What is the band gap of CeMg? It has none, as it is a metal.

CePt4Ge12 is a metal, with no band gap.

CeRuSi is a metallic conductor, and has no band gap.

CeYbS3 possesses a band gap of 1.3 eV.